Cu3NbS3.4Se0.6
Band gap: 2.44 eV

Hg0.316Cd0.684Se
Band gap: 1.03 eV